Consider CsIO₃, which has a gap of 4.2 eV.

SmNbO₄ is a wide-gap material whose gap is around 4.95 eV.